compound & method & value [GPa] \\
\hline
FePd3 (Pm-3m): Zero-pressure bulk modulus B0 (positive: volume falls with pressure) from a Rydberg-Vinet fit, with B' fixed at 4, to the cell volume under hydrostatic pressure from 0 to 15 GPa near room temperature; V0 = 57.2513 A^3, and no volume collapse or structural change was seen & experiment & 187.96 \\
MgGeO3 (R-3, powder): Room-temperature bulk modulus of ilmenite-type MgGeO3 from compression, K = -V dP/dV (positive: the cell volume shrinks under pressure), as measured by Ashida et al. 1985 & experiment & 195 \\